The gap is 0 eV for NdCoAsO and 0.41 eV for In0.99Ga0.01As.